Reported measurements

RuSe2 (Pa-3, 298.15 K) by measurement -> heat capacity 69.87 J/(mol K)
BaS (Fm-3m, 298.15 K) by measurement -> heat capacity 49.4 J/(mol K)
BaCeO3 (Pnma, polycrystal, 298.15 K) by measurement -> heat capacity 114.8 J/(mol K)
BaCo2As2 (I4/mmm, tetragonal ThCr2Si2-type, 300 K) by measurement -> heat capacity 130 J/(mol K)